Bi2Pd is a metal, with no band gap. The accepted value for the band gap of PdSe2 is 0.4 eV. For LaPd3, the band gap is zero. For PdTh2, the band gap is zero. CePd2Al is a metal, with no band gap. UPd2In is a metallic conductor, and has no band gap. YbPd2Sn has a band gap of 0 eV. It is a metal. The band gap of YPd2Pb is 0 eV, as it is metallic. The valence and conduction bands of PdSSe are separated by 0.65 eV. Pd3Te is a metal, with no band gap.